CuH₃C₄IN possesses a band gap of approximately 2.28 eV.

Another example is K₂TiCu₂S₄, with a band gap of 2.04 eV.

Sr₂ZnCu₂(SeO)₂ is a semiconductor with a band gap of 2.16 eV.

Cu₃Pd is a metallic conductor, and has no band gap.